The band gap of Nb3Al2N is 0 eV, as it is metallic. Nb is metallic, so its band gap is 0 eV. Another example is SrNb2O6, with a band gap of about 4.18 eV. Nb3P is metallic, so its band gap is 0 eV. For Nb2Pt, the band gap is zero. Nb2SnC is a metal (Eg = 0 eV).